| Crystal | Band-gap energy (eV) |
|---|---|
| PrZnAsO | 1.9 |
| La₅As₂S₉Cl₃ | 2.87 |
| KSnAsS₅ | 2.11 |
| KCo₂As₂ | 0 |
| PtAs₂ | 0.5 |
| SiAs | 1.45 |
| LaOs₄As₁₂ | 0 |
| UAs | 0 |
| In0.7Ga0.3As | 0.58 |
| NbAs₂ | 0 |